Bi0.5Na0.5TiO3 is known to have a forbidden gap of 3.3 eV. How wide is the forbidden gap in Pb4(BO3)2SO4? It's around 3.65 eV. For Mn(SbO2)2, the forbidden gap is approximately 2.65 eV. The forbidden gap in K2V3O8 amounts to approximately 0.5 eV. Take the forbidden gap of SnO2 to be 3.6 eV. The forbidden gap of Sr2TiO3F2 is 3.36 eV.